For Zn0.07Cd0.93S, the energy gap is approximately 2.5 eV. The valence and conduction bands of Ba2Cd2Cu2S5 are separated by about 2.21 eV.